Ag2Mo2O7 has a 2.63 eV band gap. Ag2O's band gap is 1.2 eV.